The accepted value for the gap of RuGa2 is 0.42 eV.

Ag0.5Ga0.5Ge0.5Se2's gap is around 1.86 eV.

For Cs2Ga2S5, the gap is about 2.91 eV.

UPd2Ga is a metallic conductor, and has no gap.

How wide is the gap in Ga2Se3 (sphalerite)? It's 1.98 eV.

The gap of CaGaSi is 0 eV, as it is metallic.

Zinc selenogallate (ZnGa2Se4) is a semiconductor. Its gap is 2.2 eV.

PdGa5 is a metal, with no gap.

PtGa2 is metallic, so its gap is 0 eV.

The gap in CsGaSnS4 amounts to 3.02 eV.